Li3CaMnN3
Band gap: 1.19 eV

Ca2SnS4
Band gap: 2.32 eV

CaFeSeO (Pnma)
Band gap: 1.83 eV

CaRh2
Band gap: 0 eV